Some typical values of the band gap are 3.2 eV for K3Li2Nb5O15, 3.6 eV for Na2Nb4O11, 3.67 eV for Pb2NbO2(SeO3)2Cl and 4.18 eV for SrNb2O6.